How wide is the band gap in Ba₂YTaO₆? It's 4.6 eV.

Take the band gap of LaMg0.6667Ta0.3333O3 to be approximately 4.6 eV.

Bi₂InTaO₇ is a semiconductor. Its band gap is about 2.81 eV.

What is the band gap of RuSiTa? It has none, as it is a metal.

Consider MgTa₂O₆, which has a band gap of about 4.28 eV.

Ta₃Ir has a band gap of 0 eV. It is a metal.

How wide is the band gap in SrTa₂O₆ (orthorhombic)? It's approximately 4.4 eV.

BiTaO₄ (Eg = 2.7 eV) is a semiconductor.

How wide is the band gap in LiNb0.11Ta0.89O3? It's around 4.01 eV.

The accepted value for the band gap of TaS₃ is around 0.14 eV.